Cu2HgSnS4 is a semiconductor. Its bandgap is around 0.9 eV.

Pb9Sb8S21 is a semiconductor. Its bandgap is about 1.5 eV.